What is the band gap of CePd5Al2? It has none, as it is a metal. SrAl12O19 exhibits a band gap of about 7.6 eV. Consider AlN, which has a band gap of 6.2 eV. Eg(AlH3) = 3.72 eV. What is the band gap of CeAl3? It has none, as it is a metal. Al1.04In0.96P2 has a 2.3 eV band gap.